Experimental results

Experiment gives C10H8Cl2CuI2N2 (P-1, 120 K) a unit cell of 13.66 Å³ per atom.
Experiments find that BH4C6O2F3 (P21/c, 100 K) has a unit cell of 10.10 Å³ per atom.